Table 4. Band-gap energy of some solids
Material	Eg (eV)
BiOBr	2.75
Sr3Ti2O7	3.2
BiTaO4	2.7
NaH4C3N3O4	5.06
LaVO3	1.1
Ba3Ge2O4Te3	2.08
Mn(SbO2)2	2.65
BiOF	3.6
BaTeO3 (P21/m)	3.7
Bi2Pd(SeO3)4	2.06